Energy gap
- Ba2N: 0 eV
- BaHgGeSe4: 2.49 eV
- Ba2YGaTe5: 1.08 eV
- BaZnSnS4: 3.25 eV
- Ba3In2O5Cu2S1.5Se0.5: 1.65 eV
- Ba3Zn6(TeO6)(Si2O7)2: 4.4 eV
- BaZrO3: 5.3 eV
- BaC6: 0 eV
- Ba2MgMoO6: 2.7 eV
- BaYSi4N7: 4.9 eV